| Material | Eg (eV) |
|---|---|
| Hg₃Te₂Br₂ | 2.7 |
| Cd₂Hg₂Br₂S₂ | 2.41 |
| CaHg | 0 |
| mercury sulfide (HgS) | 2.0 |
| HoNiSb | 0.15 |
| Ho₃GaS₆ | 3.03 |
| holmium manganite | 1.35 |
| holmium sesquisulfide | 2.58 |
| Cu₃HoS₃ | 1.65 |
| BiBr0.5I0.5 | 0.1 |